Na3PSe4 (I-43m, of conduction, which may include making the defects, for Na) | lab-measured | migration barrier 0.21 eV